In0.821Ga0.179As is a semiconductor with a band gap of 0.54 eV.

Ga(IO₃)₃ is a wide-gap material. Its band gap is around 3.94 eV.

Take the band gap of Gd₃Ga₅O₁₂ to be about 5.7 eV.

NdGaO₃ has a 3.8 eV band gap.

The valence and conduction bands of Cs₂Ga₂Se₅ are separated by approximately 2.08 eV.

LiGaTe₂ is a semiconductor whose band gap is 2.31 eV.

What is the band gap of Er₃GaS₆? It is 3.08 eV.

With a band gap of 3.16 eV, Li0.2Zn0.8Ge1.2Ga0.8N3 is a wide-gap material.

Al0.2Ga1.8O3 is a wide-gap material with a band gap of 4.79 eV.

Consider FeGa2.466Al0.534, which has a band gap of 0.35 eV.